For PtCo, the bandgap is zero.

For UPtGa, the bandgap is zero.

EuPt₄Ge₁₂ is a metal, with no bandgap.

For Cs₂PtBr₆, the bandgap is around 1.88 eV.

With a bandgap of 0.08 eV, Ce₃Pt₃Sb₄ is a narrow-gap material.

LaPt₅ has a bandgap of 0 eV. It is a metal.

GeLaPt has no bandgap: it is a metal.

PtBiSe is a metallic conductor, and has no bandgap.

For UPt₂Ge₂, the bandgap is zero.

The bandgap of UPt₃ is 0 eV, as it is metallic.